Some typical values of the band gap are 2.65 eV for Zn0.12Mn0.88Ga2Se4 and 2.78 eV for CsGaS3.